Values from experiment

As measured, TbPO4 (I41/amd) is found to have a unit cell of a = 6.94 Å, c = 6.07 Å, 12.2 Å³ per atom.
As measured, YBa2Cu4O8 (Cmmm, powder) is found to have a unit cell of b = 27.21 Å.
Li2ZnSi (P-3m1) was studied experimentally, and its unit cell equals a = 4.25 Å, c = 16.45 Å, 16.1 Å³ per atom.
As measured, Na3MoCl6 (P-31c, 293 K) is found to have a unit cell of a = 6.87 Å, c = 12.25 Å.
As measured, Ni2Mn1.4Sn0.6 (Fm-3m, cubic L2_1 Heusler austenite, 300 K) is found to have a unit cell of a = 5.99 Å.
CoFe2O4 (Fd-3m, nanostructure, 295 K) was studied experimentally, and its unit cell equals a = 8.38 Å.
SnS2O6F2 (P21/c) was studied experimentally, and its unit cell equals 14.9 Å³ per atom.
HgH12C6S4N2 (C2/c) was studied experimentally, and its unit cell equals 12.0 Å³ per atom.
FeGe2 (I4/mcm) was studied experimentally, and its unit cell equals a = 5.9 Å, c = 4.94 Å.
Cu0.696Sb0.018GaTe2 (I-42d, doped, chalcopyrite, Cu-deficient) was studied experimentally, and its unit cell equals a = 5.97 Å, c = 11.86 Å.
As measured, Na2MgAlF7 (I212121, 133 K) is found to have a unit cell of a = 7.05 Å, b = 7.3 Å, c = 9.98 Å, 11.7 Å³ per atom.
SbCl2F3 (P21/c) was studied experimentally, and its unit cell equals 22.2 Å³ per atom.
MgV2O6 (C2/m, powder) was studied experimentally, and its unit cell equals a = 9.28 Å, b = 3.5 Å, c = 6.73 Å.
As measured, LiCaAlF6 (P-31c) is found to have a unit cell of a = 5.01 Å, c = 9.64 Å, 11.6 Å³ per atom.
As measured, KLi2H5C6O7 (P-1, 302 K) is found to have a unit cell of 9.9 Å³ per atom.
K3YV2O8 (P-3m1, 293 K) was studied experimentally, and its unit cell equals a = 5.89 Å, c = 7.63 Å, 16.4 Å³ per atom.
V0.85Mo0.15O2 (P42/mnm, 300 K) was studied experimentally, and its unit cell equals a = 4.59 Å, c = 2.86 Å.
Ta3N5 (Cmcm) was studied experimentally, and its unit cell equals a = 3.89 Å, b = 10.26 Å, c = 10.26 Å, 12.8 Å³ per atom.
Al4Pt (P3c1, powder) was studied experimentally, and its unit cell equals a = 13.07 Å, c = 9.62 Å.
As measured, PrAu3Al7 (R-3c, 293 K) is found to have a unit cell of a = 8.09 Å.
Si3Ru2 (P-4c2) was studied experimentally, and its unit cell equals a = 5.53 Å, c = 8.82 Å, 13.5 Å³ per atom.
C2H5O2N (P31, 100 K) was studied experimentally, and its unit cell equals a = 6.98 Å, c = 5.47 Å, 7.7 Å³ per atom.
As measured, Pr4Co2In0.985Ge4 (C2/m, 173 K) is found to have a unit cell of a = 15.87 Å, b = 4.32 Å, c = 7.23 Å.
WB2 (P63/mmc, powder, 300 K) was studied experimentally, and its unit cell equals c = 13.87 Å.